For SnP2S6, E_g = 2.3 eV.

The valence and conduction bands of Li3InP2 are separated by around 1.99 eV.